The accepted value for the forbidden gap of SmOCl is 4.74 eV.

SmTe's forbidden gap is around 0.63 eV.